compound, source, unit cell
Ti4.25Zr0.75Sn3 (P63/mcm), measured, "a = 8.137 Å, c = 5.541 Å"